Experimental results

Researchers measured BaZrO3 (Pm-3m, 300 K) and found that its thermal conductivity is 7.5 W/(m K).
Researchers measured Ge (Fd-3m, film, 295 K) and found that its thermal conductivity is 56 W/(m K).